Cu2ZnSn0.1Ge0.9S4 is known to have a band gap of 2.2 eV. The valence and conduction bands of MgAl₂S₄ are separated by 4.14 eV.